For NbPS, the band gap is zero.

CeFe₄P₁₂ is a narrow-gap material with a band gap of 0.13 eV.